The energy gap is 2.35 eV for BiSbYO4Cl, 3.14 eV for Rb2SnBr3Cl3, 8.5 eV for potassium chloride, 1.45 eV for CuSe2Cl, 2.62 eV for Cs2SnI2Cl2, 3.9 eV for tin dichloride (SnCl2), 4.39 eV for cuprous tetrachloroaluminate, 0.85 eV for gadolinium sesquichloride, 1.2 eV for CuTe2Cl and 1.81 eV for Bi4ClI3O4.